Laboratory data

Q: What unit cell has been measured for Gd2CoGa8 (P4/mmm, powder, tetragonal Ho2CoGa8 type)?
A: a = 4.265 Å, c = 11.099 Å.

Q: What unit cell has been measured for H6C3NO (Pnma, 130 K)?
A: a = 8.86 Å, b = 15.025 Å, c = 5.895 Å, 8.92 Å³ per atom.

Q: What unit cell has been measured for GdGa (Cmcm)?
A: a = 4.339 Å, b = 11.01 Å, c = 4.106 Å.

Q: What unit cell has been measured for Lu2PdGe6 (Cmce)?
A: a = 8.072 Å, b = 7.979 Å, c = 21.317 Å.

Q: What unit cell has been measured for Sr2B5HO10 (P21/c, 293 K)?
A: 10.74 Å³ per atom.

Task: give the experimental result for SrSmCoO4 (I4/mmm, 298 K).
Answer: unit cell a = 3.759 Å, c = 12.208 Å

Task: give the experimental result for CaMnBi2 (P4/nmm).
Answer: unit cell a = 4.5 Å, c = 11.08 Å, 28.05 Å³ per atom

Q: What unit cell has been measured for Cu0.261Pd1.434Sn (P63/mmc)?
A: a = 4.37 Å, c = 5.565 Å.

Task: give the experimental result for InHO2 (Pmn21).
Answer: unit cell a = 3.27 Å, b = 4.56 Å, c = 5.26 Å, 9.80 Å³ per atom

Task: give the experimental result for ScV2Al20 (Fd-3m, Mg3Ge2Al18-variant, cubic, 300 K).
Answer: unit cell a = 14.506 Å

Q: What unit cell has been measured for Sn4B3Ir7 (P63/m)?
A: a = 9.266 Å, c = 5.632 Å, 14.96 Å³ per atom.

Q: What unit cell has been measured for PbCN2 (Pnma, powder)?
A: a = 5.551 Å, b = 3.861 Å, c = 11.71 Å.

Q: What unit cell has been measured for YbP3O9 (R-3)?
A: a = 20.974 Å, c = 12.134 Å, 14.82 Å³ per atom.

Q: What unit cell has been measured for AlNi0.91Cu0.09 (Pm-3m)?
A: a = 2.888 Å.

Q: What unit cell has been measured for KAlO2 (Pbca, powder, 295 K)?
A: a = 5.433 Å, b = 10.924 Å, c = 15.469 Å.

Task: give the experimental result for K4Ge2Au7 (R-3m).
Answer: unit cell a = 6.411 Å, c = 27.912 Å, 25.47 Å³ per atom

Task: give the experimental result for CIF7 (P21/c).
Answer: unit cell 15.07 Å³ per atom

Task: give the experimental result for SrLaCuS3 (Pnma, Ba2MnS3 type, orthorhombic, Pnma setting, 300 K).
Answer: unit cell a = 8.168 Å, b = 4.075 Å, c = 16.039 Å

Task: give the experimental result for RbLiS (P4/nmm).
Answer: unit cell a = 4.424 Å, c = 7.255 Å, 23.67 Å³ per atom

Task: give the experimental result for C5HN7 (P21/c, 100 K).
Answer: unit cell 13.26 Å³ per atom

Task: give the experimental result for Rb2PdC2 (P-3m1, powder, 295 K).
Answer: unit cell c = 5.293 Å

Task: give the experimental result for Bi2S3 (Pnma, powder).
Answer: unit cell a = 11.322 Å

Q: What unit cell has been measured for CuIr2S4 (I41/amd, 10 K)?
A: a = 6.864 Å, c = 10.026 Å, 16.87 Å³ per atom.

Q: What unit cell has been measured for Sr3P4 (Fdd2)?
A: a = 14.3 Å, b = 17.372 Å, c = 5.839 Å, 25.90 Å³ per atom.